As measured, Cs2NaAl3F12 (R-3m) is found to have a unit cell of a = 7.027 Å, c = 18.243 Å, 14.44 Å³ per atom. Hg3B2O6 (R-3c, 293 K) was studied experimentally, and its unit cell equals a = 8.894 Å, c = 13.052 Å, 13.55 Å³ per atom. Na3Fe2S4 (Pnma) was studied experimentally, and its unit cell equals a = 6.633 Å, b = 10.675 Å, c = 10.677 Å, 21.00 Å³ per atom. As measured, SO3 (Pna21) is found to have a unit cell of a = 10.82 Å, b = 12.384 Å, c = 5.191 Å, 14.49 Å³ per atom.